Experimental results

[measured] Al3Pt2 (P-3m1, 1373 K): Solid solubility limit of Ni in Pt2Al3 at 1100 °C: the most Ni that the phase dissolves, in atomic percent of all atoms (a phase-equilibrium limit, not an enthalpy): value = 4 at.% Ni
[measured] TiAl (P4/mmm, polycrystal, 1273 K): Solubility limit of Ni in Ti-deficient (Al-rich) gamma-TiAl at 1000 C, in at.% of all atoms: the Ni content of the gamma phase (44.1 Ti, 55.3 Al, 0.7 Ni) in equilibrium with the Laves phase Al3NiTi2. The sublattice that Ni occupies was not measured: value = 0.7 at.% Ni